The band gap is 0 eV for CrSi, 1.68 eV for AgCrO₂, 0 eV for Cr₃Os, 0.17 eV for Sb1.97Cr0.03Te3, 1.32 eV for CrAg(PS₃)₂, 3.21 eV for GdCrO₃, 0 eV for Cr, 0 eV for CeCrGe₃, 3.29 eV for HoCrO₃ and 0.6 eV for Cr₂Ge₂Te₆.